What is the gap of AlFe? It has none, as it is a metal. For CeFe2Ge2, the gap is zero. For Ta7Fe3B8, the gap is zero. FeAs is metallic, so its gap is 0 eV.